KSbP2S6's energy gap is around 2.9 eV. KBiS2 (alloy) has a 1.23 eV energy gap.